compound	value (measured) [K]
SnS2 (P-3m1): Approximate Curie temperature of the ferromagnetic order (in-plane easy axis) in single-crystal SnS2 with 2 at.% Co substituting for Sn	131
Fe2O3 (R-3c, powder): Néel temperature (antiferromagnetic order) of hematite with about 10% of its Fe replaced by Sn: lower end of the measured bracket of 890 to 910 K, down from 950 to 960 K in pure hematite	890
CuGeO3 (Pmma): Neel temperature (long-range antiferromagnetic order on the undimerized lattice) of CuGeO3 with 2.8% of the Cu replaced by Mg	3.9
CrPS4 (C2/m): Neel temperature, below which the paramagnet orders as an A-type antiferromagnet (ferromagnetic (001) layers alternating in sign along c)	38
CrCl3 (P3212, film, 3 layers): Néel temperature (approximate) of a three-layer CrCl3 sheet: in-plane ferromagnetic layers coupled antiferromagnetically	17
Ba(FeAs)2 (I4/mmm, powder): Neel temperature of stripe antiferromagnetic (spin-density-wave) order, coincident with the tetragonal-to-orthorhombic transition, in BaFe2As2 with 20.5% of the As replaced by P	80
CeB6 (Pm-3m): Antiferroquadrupolar ordering temperature of Ce0.82La0.18B6, with 18% of Ce replaced by La, in an applied field of 1.5 T along [110] (a field raises this temperature)	2.91
Ca(CoAs)2 (I4/mmm): Antiferromagnetic transition temperature from susceptibility with 11% of the Co replaced by Ni, down from 52 K in the Ni-free crystal (neutron diffraction found no ordered moment above about 0.05 muB at this composition)	10.5